Ba2As2S4.8Se0.2
Band gap: 1.92 eV

Ca4Al2O6Fe2As2
Band gap: 0 eV

SrCr2As2
Band gap: 0 eV

SrPd2As2
Band gap: 0 eV